Laboratory data

compound	unit cell (lab-measured)
TaTiNbVCrSe10 (P-3m1)	a = 3.504 Å, c = 6.062 Å
C15H11 (P-1, 150 K)	10.15 Å³ per atom